For magnesium thioaluminate, the band gap is 4.14 eV. CeRhAl₄Si₂ is metallic, so its band gap is 0 eV. For aluminium arsenide (AlAs), the band gap is 2.16 eV. For silver aluminium telluride (AgAlTe₂), the band gap is 2.27 eV. Ytterbium orthoaluminate is known to have a band gap of 5.0 eV. Copper aluminum telluride (CuAlTe₂) has a band gap of about 2.06 eV. AlTh₂ is metallic, so its band gap is 0 eV. Al₂Lu is a metal, with no band gap. Al₁₀V is a metallic conductor, and has no band gap. Dodecacalcium hepta-aluminate (Ca₁₂Al₁₄O₃₃) is an insulator. Its band gap is about 7.0 eV.